Table 4. Band gap of some solids
Material	E_g (eV)
Li0.8Zn0.2Ge1.8Ga0.2N3	3.54
ZnEuGeS4	2.26